Energy gap
- Ca3Ir4Ge4: 0 eV
- Ba8Al2IrO14: 0.7 eV
- KHg: 0 eV
- KYGeS4: 3.15 eV